Take the bandgap of PrFeO₃ to be approximately 1.99 eV. CuSeO₃ (E_g = 3.9 eV) is a wide-gap material. How wide is the bandgap in La₂MoO₆? It's 3.65 eV. The bandgap of Sr(RuO₃)₂ is 0.4 eV. The valence and conduction bands of BaNbO₂N are separated by 1.7 eV. Take the bandgap of KClO₃ to be about 8.0 eV.